Table 3. Band gap of some solids
Material	$E_g$ (eV)
Sr2ZnCu2(SeO)2	2.16
K0.8Fe1.6Se2	0.5